Energy gap
- La3LuSe6: 1.26 eV
- PrLuSe3: 1.56 eV
- Cu3LuS3: 1.5 eV
- LuCu2Si2: 0 eV